Band gap
- Na2MnGe2Se6: 1.93 eV
- Ge30P16Te8: 0.62 eV
- ScPdGe: 0 eV
- Sm(FeGe)2: 0 eV
- CuAlGeSe4: 2.25 eV
- Sr3Ge2O4Se3: 2.96 eV